RhGe₄ is a metallic conductor, and has no band gap.

Consider RbGeCl₃, which has a band gap of 3.9 eV.